The band gap in FePSe3 amounts to about 1.3 eV. PdSSe ($E_g$ = 0.65 eV) is a semiconductor.